Reported measurements

composition	unit cell (experimental)
AgN3O4 (Pbca, 200 K)	a = 5.804 Å, b = 9.75 Å, c = 13.911 Å, 12.30 Å³ per atom
Sr3(PO4)2 (R-3m)	a = 5.39 Å
C3H10AsI (Pnma, 292 K)	a = 14.174 Å, b = 8.046 Å, c = 6.204 Å, 11.79 Å³ per atom
AgSn0.5Sb0.5Se2 (Fm-3m, 295.6 K)	a = 5.747 Å
Sm1.9Bi0.1Ir2O7 (Fd-3m)	a = 10.313 Å
LaTiGe3 (P63/mmc, powder)	a = 6.3 Å, c = 5.915 Å
Ba3Fe2WO9 (P63/mmc, 6-layer polytype, 295 K)	a = 5.758 Å, c = 14.102 Å
NdPt3 (Pm-3m)	a = 4.059 Å, 16.72 Å³ per atom
C12H6BN2S2 (P-1, 173 K)	12.65 Å³ per atom
Cs3Sb2N3O9F6 (C2/c)	18.16 Å³ per atom
Sm4Ti(SeO)4 (C2/m, powder, 295 K)	b = 3.797 Å
Ni1.9Zn0.1Mo3O8 (P63mc, 5.5 K)	a = 5.749 Å, c = 9.859 Å